Task: give the experimental result for NaPH4C2O6 (P2/c).
Answer: unit cell 10.47 Å³ per atom

Q: What unit cell has been measured for ScBO3 (R-3c)?
A: a = 4.748 Å, c = 15.262 Å, 9.93 Å³ per atom.